Laboratory data

By experiment, one obtains for LiFePO4 (Pnma, at 4.2 K, by Mössbauer spectroscopy, on a powder, for Fe) a hyperfine field of 12.4 T.